Experimental results

According to lab measurements, NaV3Fe3O12 (P1) has a unit cell of 12.64 Å³ per atom.
According to lab measurements, KClO3 (P21/m) has a unit cell of 17.32 Å³ per atom.
In the laboratory, CaB2Rh3 (P6/mmm) shows a unit cell of a = 5.551 Å, c = 2.919 Å, 12.98 Å³ per atom.
In the laboratory, UB2Ir3 (P6/mmm) shows a unit cell of a = 5.369 Å, c = 3.181 Å, 13.24 Å³ per atom.
In the laboratory, CeSnPt (Pna21) shows a unit cell of a = 7.463 Å, b = 8.016 Å, c = 4.628 Å, 23.07 Å³ per atom.
In the laboratory, LiMnCrF6 (P321, powder) shows a unit cell of c = 4.731 Å.
According to lab measurements, CaYb2O4 (Pnma) has a unit cell of a = 9.74 Å, b = 3.316 Å, c = 11.594 Å, 13.37 Å³ per atom.
In the laboratory, C6H6AsN18 (P-1, 193 K) shows a unit cell of 12.14 Å³ per atom.
According to lab measurements, Na4Hf2Ge3O12 (R-3c) has a unit cell of a = 9.202 Å, c = 22.407 Å, 13.04 Å³ per atom.
According to lab measurements, GaMo4Se8 (F-43m) has a unit cell of a = 10.16 Å, 20.17 Å³ per atom.
According to lab measurements, Sc3TlC (Pm-3m, powder) has a unit cell of a = 4.51 Å.
According to lab measurements, N3SeS4Cl5 (P212121) has a unit cell of a = 7.342 Å, b = 9.894 Å, c = 16.274 Å, 22.73 Å³ per atom.
According to lab measurements, CuGaTe2 (I-42d) has a unit cell of a = 6.024 Å, c = 11.924 Å.
According to lab measurements, V15Fe (Im-3m) has a unit cell of a = 3.008 Å.
According to lab measurements, Cs2Pd(ICl2)2 (I4/mmm) has a unit cell of a = 8.146 Å, c = 8.991 Å.
In the laboratory, MgCoV4O8 (Fd-3m) shows a unit cell of a = 8.394 Å.
In the laboratory, Ba3ReO5Br2 (Cmcm) shows a unit cell of a = 5.875 Å, b = 14.199 Å, c = 11.605 Å.
In the laboratory, GdI3O9 (P21/c) shows a unit cell of 15.49 Å³ per atom.
In the laboratory, C12H12Cu3N8 (P-1, 123 K) shows a unit cell of 10.28 Å³ per atom.
In the laboratory, PrCd2Cu9 (P4/mbm) shows a unit cell of a = 8.49 Å, c = 4.982 Å.
According to lab measurements, LiSbS2 (R-3) has a unit cell of a = 13.902 Å, c = 9.207 Å.
In the laboratory, CoCr2O4 (Fd-3m, powder, cubic spinel, 298 K) shows a unit cell of a = 8.334 Å.
In the laboratory, Sc2Se3O12 (P21/c) shows a unit cell of 15.02 Å³ per atom.
In the laboratory, Cu4Bi5PbS11 (C2/m) shows a unit cell of 22.39 Å³ per atom.
In the laboratory, PrCd3P3 (P63/mmc) shows a unit cell of a = 4.265 Å, c = 20.906 Å.
According to lab measurements, CuH14C6O8 (P21/c, 292 K) has a unit cell of 8.71 Å³ per atom.
According to lab measurements, SbRh (Pnma) has a unit cell of a = 5.972 Å, b = 3.862 Å, c = 6.324 Å, 18.23 Å³ per atom.
According to lab measurements, C8H20NiO8 (P-1, 293 K) has a unit cell of 8.35 Å³ per atom.
According to lab measurements, CaMgPO4.2H0.2F0.8 (C2/c) has a unit cell of a = 6.511 Å, b = 8.73 Å, c = 6.905 Å.
According to lab measurements, La2TiO5 (Pnma, 293 K) has a unit cell of a = 11.007 Å, b = 3.944 Å, c = 11.4 Å, 15.46 Å³ per atom.
According to lab measurements, Fe3O4 (Fd-3m, 10 K) has a unit cell of a = 8.385 Å, 10.53 Å³ per atom.
According to lab measurements, TmPt3 (Pm-3m) has a unit cell of a = 4.04 Å, 16.48 Å³ per atom.